According to lab measurements, Cd0.37Zn0.63Se (F-43m, 295 K) has a thermal conductivity of 2.06 W/(m K). According to lab measurements, LuAuSn (F-43m, polycrystal, subtracted, 300 K) has a thermal conductivity of 9 W/(m K). According to lab measurements, Pb0.995Nb0.005Se (Fm-3m, subtracted, 295 K) has a thermal conductivity of 1.91 W/(m K). According to lab measurements, Cu2O (Pn-3m, 300 K) has a thermal conductivity of 5.6 W/(m K). In the laboratory, Mg8Sn3Ge (Fm-3m, 300 K) shows a thermal conductivity of 3.6 W/(m K). According to lab measurements, Pb0.9Sn0.1Te (Fm-3m, subtracted, 295 K) has a thermal conductivity of 1.19 W/(m K). In the laboratory, TbScO3 (Pnma, along a, 350 K) shows a thermal conductivity of 2.05 W/(m K). In the laboratory, MgSiO3 (Pnma, polycrystal, 295 K) shows a thermal conductivity of 5.1 W/(m K). In the laboratory, SrZn2Sb2 (P-3m1, subtracted, 295 K) shows a thermal conductivity of 1.94 W/(m K). In the laboratory, Pb0.1Sn0.9Te0.8Se0.2 (Fm-3m, subtracted, 295 K) shows a thermal conductivity of 1 W/(m K). In the laboratory, As (Cmce, nanostructure, 124 nm, along c, 350 K) shows a thermal conductivity of 3 W/(m K). In the laboratory, LiNbO3 (R3c, 295 K) shows a thermal conductivity of 5.234 W/(m K).